Experimental results

| compound | unit cell, lab-measured |
|---|---|
| Ca2AlFeAsO3 (P4/nmm, polycrystal) | a = 3.713 Å, c = 15.407 Å |
| NH4H2PO4 (I-42d, powder) | a = 7.502 Å, c = 7.546 Å |
| Co4Nb2O9 (P-3c1, powder, corundum-type trigonal, 300 K) | a = 5.168 Å, c = 14.127 Å |
| C9H10ClNO3 (Cc, 293 K) | 9.85 Å³ per atom |
| CsTe (Pbam, powder) | a = 11.629 Å, b = 6.128 Å, c = 4.96 Å |
| SiRh (P21/c) | 13.04 Å³ per atom |
| Be2TlBO3F2 (R32, 293 K) | a = 4.439 Å, c = 19.942 Å, 12.60 Å³ per atom |
| EuCo2As2 (I4/mmm, ThCr2Si2-type tetragonal, 300 K) | c = 11.306 Å |